| Crystal | Energy gap (eV) |
|---|---|
| Al0.28In1.72Se3 | 2.0 |
| CePd5Al2 | 0 |
| MnAlGe | 0 |
| BaAl2O4 | 5.8 |
| LaAl3Au | 0 |
| BaAl2B2O7 | 6.19 |